It takes 0.32 eV to lift an electron across the energy gap of iron tetraphosphide (FeP₄). Tm(FeGe)₂ is a metal, with no energy gap.